Reported measurements

- Ca (Fm-3m, with the zero-point energy taken out): cohesive energy (lab-measured) 1.87 eV per atom
- Rb (Im-3m, with the zero-point energy taken out): cohesive energy (lab-measured) 0.86 eV per atom
- W (Im-3m, with the zero-point energy taken out): cohesive energy (lab-measured) 8.83 eV per atom
- NaCl (Fm-3m, with the zero-point energy taken out): cohesive energy (lab-measured) 3.34 eV per atom
- InAs (F-43m, with the zero-point energy taken out): cohesive energy (lab-measured) 3.08 eV per atom
- Sc2O3 (Ia-3, with the zero-point motion left in, extrapolated to 0 K, from enthalpies of formation and atomisation): cohesive energy (lab-measured) 7.03 eV per atom